Table 8. Band gap of some solids
Material	$E_g$ (eV)
AgIn₅Se₈	1.1
Ba₃In₂Cu₂S₂O₅	1.77
CeInCu₂	0
AgIn(WO₄)₂	3.12
CuInSnSe₄	0.71
EuPdIn	0
indium trifluoride	8.2
LaIn₃	0
Tl0.8In0.8Sn0.2Se2	1.79
In0.14Ga0.86Sb	0.55